The valence and conduction bands of Cd0.5Ca0.5O are separated by 2.83 eV.

E_g(C22H22N2O2S2) = 2.73 eV.

Lu0.5Yb0.5VO4 possesses a bandgap of 3.66 eV.

Lanthanum cobalt phosphide oxide is a metallic conductor, and has no bandgap.

Li2SnTeO6 has a wider bandgap (4.0 eV) than stannous oxide (SnO) (0.7 eV).

The accepted value for the bandgap of Ge0.969Ga0.026Mo0.005O2 is around 4.6 eV.

How wide is the bandgap in LiIn(IO3)4? It's approximately 4.27 eV.

Li2PdO3 is known to have a bandgap of 2.29 eV.

It takes 2.8 eV to lift an electron across the bandgap of silver niobate (AgNbO3).